Measured properties

## Sr2CrO3FeAs (P4/nmm, powder, tetragonal Sr2GaO3CuS type, 297 K)
Lab-measured results
unit cell: a = 3.911 Å, c = 15.79 Å

## SrPPt2.4Pd0.6 (P4/nmm)
Lab-measured results
unit cell: a = 5.821 Å, c = 5.359 Å

## EuO (Fm-3m)
Lab-measured results
unit cell: a = 5.144 Å, 17.01 Å³ per atom

## VS (Pnma)
Lab-measured results
unit cell: a = 5.854 Å, b = 3.31 Å, c = 5.825 Å, 14.11 Å³ per atom

## SnO2 (P42/mnm, film)
Lab-measured results
unit cell: a = 4.724 Å, c = 3.176 Å

## H2PbC2S2N2Cl2 (P212121, 293 K)
Lab-measured results
unit cell: a = 4.112 Å, b = 8.437 Å, c = 22.272 Å, 17.56 Å³ per atom

## TaNi3 (I4/mmm)
Lab-measured results
unit cell: a = 3.627 Å, c = 7.455 Å, 12.26 Å³ per atom

## DyCuGe (P63mc, polycrystal, 300 K)
Lab-measured results
unit cell: a = 4.231 Å, c = 7.179 Å

## Eu3.04Ca5.96In8Ge7.77Sn0.23 (Pmmn, orthorhombic, Eu2.94Ca6.06In8Ge8 type, 300 K)
Lab-measured results
unit cell: a = 36.963 Å, b = 4.518 Å, c = 7.516 Å

## Mg2Co12As7 (Pnma)
Lab-measured results
unit cell: a = 12.096 Å, b = 3.67 Å, c = 24.93 Å, 13.18 Å³ per atom

## C3H5 (P-1, 150 K)
Lab-measured results
unit cell: 7.64 Å³ per atom

## C22H22N2O2S2 (P21/c, 100 K)
Lab-measured results
unit cell: a = 16.298 Å, b = 7.461 Å, c = 7.992 Å